Eg(IGZO (InGaZnO₄)) = 3.5 eV. The accepted value for the band gap of BaZn(TeO₃)Cl₂ is 4.48 eV. Lanthanum lutetium oxide is an insulator with a band gap of 5.6 eV. BT2 (BaTi₂O₅) is known to have a band gap of approximately 3.4 eV. Gadolinium aluminum borate (GdAl₃(BO₃)₄) is characterized by a band gap of approximately 7.08 eV. The accepted value for the band gap of iron(II) niobate (FeNb₂O₆) is 2.08 eV.